The bandgap is 2.17 eV for Na4SnSe4, 5.9 eV for NaI, 0 eV for NaAg2, 2.6 eV for NaBiO3, 1.1 eV for Na3Sb and 3.4 eV for NaNbO3.